Table 6. Band gap of some solids
Material	E_g (eV)
Nb5Se4	0
InMo6Se8	0
NbCu3Se4	2.14
Na3CuSnSe4	2.07